Yttrium diboride (YB2) has no energy gap: it is a metal.

Re3B is a metal, with no energy gap.

Uranium tetraboride has no energy gap: it is a metal.

The accepted value for the energy gap of BBO is 6.2 eV.